Band gap
- Pb7Sb8S19: 1.4 eV
- Bi2OS2: 0.99 eV